| Crystal | $E_g$ (eV) |
|---|---|
| RbWTaO₆ | 3.8 |
| Rb1.56Ni0.78Ti7.22O16 | 2.45 |
| RbHfCuS₃ | 1.7 |
| RbNdTa₂O₇ | 4.54 |